Rb₂TeI₆ has a wider band gap (1.43 eV) than TmTe (0.3 eV).